formula & method & unit cell \\
\hline
TbScO3 (Pnma, orthorhombic perovskite, Pbnm setting) & experiment & a = 5.454 Å, b = 5.723 Å, c = 7.915 Å \\
Sr3ZnIrO6 (R-3c, powder) & experiment & a = 9.633 Å, c = 11.203 Å \\
AsPO4 (Pnma) & experiment & a = 8.431 Å, b = 5.023 Å, c = 7.204 Å, 12.71 Å³ per atom \\
Si (Fd-3m) & experiment & a = 5.431 Å, 20.02 Å³ per atom \\
Sm2Be2SiO7 (P-421m, powder, 295 K) & experiment & a = 7.403 Å \\
BH2NCl2 (Pnma) & experiment & a = 10.343 Å, b = 12.32 Å, c = 8.173 Å, 14.46 Å³ per atom \\
P (Cmce) & experiment & a = 3.316 Å, b = 10.52 Å, c = 4.389 Å, 19.14 Å³ per atom \\
NdCrO4 (I41/amd, powder) & experiment & a = 7.311 Å \\
LiAlSiO4 (Pna21) & experiment & a = 9.938 Å, b = 6.569 Å, c = 4.948 Å, 11.54 Å³ per atom \\
Ni15Te12Cl10O34 (P-1, 293 K) & experiment & 14.78 Å³ per atom \\
NaC (Immm) & experiment & a = 4.189 Å, b = 5.386 Å, c = 6.401 Å, 18.05 Å³ per atom \\
ZnS (F-43m) & experiment & a = 5.409 Å, 19.78 Å³ per atom \\
CsK2ScP2O8 (P-3m1, 293 K) & experiment & a = 5.484 Å, c = 7.916 Å, 14.72 Å³ per atom \\
Zr3Au (Pm-3n) & experiment & a = 5.486 Å, 20.64 Å³ per atom \\
CuC2N6H12O12 (P21/c) & experiment & 10.11 Å³ per atom \\
P3Pb5ClO12 (P63/m) & experiment & a = 9.976 Å, c = 7.351 Å, 15.09 Å³ per atom \\
C7H10O5 (P1, 100 K) & experiment & 8.71 Å³ per atom \\
Ba2.67La0.33Sn0.67Bi2.33Se8 (Pnma, orthorhombic Sr3GeSb2Se8 type, Pnma setting, 293 K) & experiment & a = 13.062 Å, b = 4.46 Å, c = 29.892 Å \\
FeCuSO (P4/nmm, 296 K) & experiment & a = 3.822 Å, c = 8.645 Å, 15.78 Å³ per atom \\
MoSO6 (C2/c) & experiment & 14.02 Å³ per atom \\
LiAl(SiO3)2 (C2/c) & experiment & a = 9.465 Å, b = 8.393 Å, c = 5.219 Å \\
V3Sb (Pm-3n, powder) & experiment & a = 4.92 Å \\
Cs2Hg3Ge2S8 (P-1) & experiment & c = 9.164 Å \\
K6Be4C6O19 (R-3) & experiment & a = 14.164 Å, c = 17.045 Å, 14.10 Å³ per atom \\
PtBi1.35Sb0.57 (Pa-3) & experiment & a = 6.625 Å \\
AgFeO2 (P63/mmc) & experiment & a = 3.039 Å, c = 12.395 Å \\
KZn4SbO7 (P63mc, 293 K) & experiment & a = 6.141 Å, c = 9.948 Å, 12.50 Å³ per atom \\
C20H30NO3 (P-1, 120 K) & experiment & 8.25 Å³ per atom \\
TiTlPO5 (Pna21, 293 K) & experiment & a = 12.906 Å, b = 6.468 Å, c = 10.519 Å, 13.72 Å³ per atom \\
Gd2Al6Si4Pt (R-3m, 293 K) & experiment & a = 4.162 Å, c = 51.048 Å, 19.64 Å³ per atom \\
C10H4N4S4 (P21/c, 291 K) & experiment & a = 5.814 Å, b = 5.81 Å, c = 17.366 Å \\
TiSe2 (P-3m1, powder, 1T trigonal) & experiment & c = 6.011 Å \\